| Compound | Band gap (eV) |
|---|---|
| CeClO | 3.05 |
| CsCuCe₂S₆ | 2.0 |
| CeAl₄Ni | 0 |
| KCeSe₄ | 1.59 |
| Ce₃PtIn₁₁ | 0 |
| CeOs₄P₁₂ | 0.3 |